How wide is the band gap in Na2Nb4O11? It's around 3.6 eV.

The band gap is 5.3 eV in Gd2O3, against 3.0 eV in Li2O2.

Consider Sr(RuO3)2, which has a band gap of 0.4 eV.

SrCrO4 has a band gap of 2.44 eV.

Sr3SiO is a semiconductor whose band gap is around 0.84 eV.